Ti0.77Ge0.23O2
Energy gap: 3.03 eV

titanium (Ti)
Energy gap: 0 eV